Table 1. Band gap of some solids
Material	$E_g$ (eV)
lithium aluminum nitride	4.4
SrSiN₂	4.2
Ba₂Si₅N₈	4.43
aluminum nitride (AlN)	6.2